Some typical values of the gap are 2.22 eV for Cu1.93Zn0.98Si1.03Se4, 0.7 eV for Mn15Si26, 2.5 eV for Eu2SiO4, 0 eV for YAl2Si2, 2.4 eV for Y6Si2.5S14, 2.2 eV for Cu2ZnSiSe4, 0 eV for HfSi2, 0 eV for PdSi, 1.12 eV for Si and 0 eV for CeFe9Si4.